Table 9. Band gap of some solids
Material	Eg (eV)
Sr₂Co(BO₃)₂	3.5
SrFe₄As₁₂	0
SrTiO₃	3.2
SrB₆	1.0
SrZnGeS₄	3.63
Sr(ZnN)₂	1.6
SrPb₃	0
SrCr₂As₂	0
Sr₂ZnGe₂OS₆	3.3
Sr₃Ge₂O₄Se₃	2.96